Table 7. Band-gap energy of some solids
Material	Eg (eV)
GaS	2.5
RuS1.96	1.38